Values from experiment

## Fe (Im-3m, 295 K): Tetragonal shear constant c' = (c11-c12)/2 of bcc Fe with 10 at.% Be as an approximate percentage of that of pure Fe, at room temperature (under 100: Be softens it)
Lab-measured results
value: 70 % of the pure Fe value